For FePSe3, the band gap is 1.3 eV. The valence and conduction bands of aluminium selenide are separated by around 3.1 eV. Take the band gap of AgBiSeO to be 0.95 eV. Cu2BaSnSe4 is characterized by a band gap of 1.72 eV. Another example is cadmium selenide (CdSe), with a band gap of around 1.74 eV. Another example is Ba3SiSe5, with a band gap of 2.58 eV. What is the band gap of barium triselenide (BaSe3)? It is approximately 1.6 eV. It takes 2.5 eV to lift an electron across the band gap of Li2CdGeSe4. What is the band gap of CsZnYSe3? It is approximately 2.41 eV. Consider InSbSe3, which has a band gap of about 1.1 eV.